Another example is KGaSnS4, with a band gap of 2.1 eV. BaCu3GaS4's band gap is 2.2 eV.